Tungsten(IV) selenide's energy gap is approximately 1.2 eV. Tungsten monophosphide (WP) is a metal (E_g = 0 eV). Ba0.75Sr1.25ZnWO6 (E_g = 3.58 eV) is a wide-gap material. The energy gap in Ba2La2Zn(WO6)2 amounts to around 3.75 eV.